What is the energy gap of Mo6S3Br6? It is about 1.64 eV. CsCdAuS2 has an energy gap of 3.06 eV. It takes approximately 1.8 eV to lift an electron across the energy gap of Na2CuSbS3. For Ni0.3333TiS2, the energy gap is zero. With an energy gap of 0.9 eV, Cu2HgSnS4 is a semiconductor. For Zn0.07Cd0.93S, the energy gap is about 2.5 eV.